It takes 1.95 eV to lift an electron across the band gap of SnS1.76Se0.24.

The accepted value for the band gap of Ga0.4In1.6Se3 is 2.04 eV.

It takes 1.8 eV to lift an electron across the band gap of silver gallium selenide.

Consider LiGaGe2Se6, which has a band gap of 2.64 eV.

The band gap of iron diselenide (FeSe2) (0.9 eV) is narrower than that of Cu2.05Mn0.98Sn0.99Se4 (1.21 eV).

Ba2MnO2Ag1.86Se2 is known to have a band gap of 1.18 eV.

Iridium(IV) selenide (IrSe2) is a semiconductor. Its band gap is around 1.0 eV.

The band gap in KH3(SeO3)2 amounts to 4.88 eV.

CNTSe (Cu2NiSnSe4) is known to have a band gap of 1.1 eV.